BaPtSi3 is metallic, so its band gap is 0 eV.

Os2Si3 is a semiconductor with a band gap of approximately 2.3 eV.

For TiSi, the band gap is zero.

CaAlSiN3 is a wide-gap material with a band gap of 4.91 eV.

The band gap in MgSiN2 amounts to about 5.6 eV.

The band gap is 1.2 eV in IrSi3As3, against 0.87 eV in Ca3SiO.

$E_g$(Cu2SrSiS4) = 3.04 eV.

The band gap of Cd4SiSe6 (1.95 eV) is narrower than that of SiH0.8O0.1Cl0.1 (2.53 eV).